With a band gap of 3.76 eV, Sn0.97Ni0.03O2 is a wide-gap material.

What is the band gap of PdSn2? It has none, as it is a metal.